| Compound | Bandgap (eV) |
|---|---|
| sodium beta-alumina (NaAl11O17) | 6.0 |
| CePd2Al3 | 0 |
| CuAlBrCl3 | 4.39 |
| YV2Al20 | 0 |
| C12A7 | 7.0 |
| silver aluminium oxide | 2.95 |